Band-gap energy
- K2Cd(SeO3)2: 4.77 eV
- Pb2Se2O7: 3.49 eV
- K2EuGeSe5: 1.84 eV
- HfS0.4Se1.6: 1.35 eV
- BaHgSnSe4: 1.98 eV
- CuGaSnSe4: 1.42 eV
- CsGaSe3: 2.17 eV
- YSe: 0 eV
- (TaSe4)2I: 0.26 eV
- Cu3PS3Se: 2.06 eV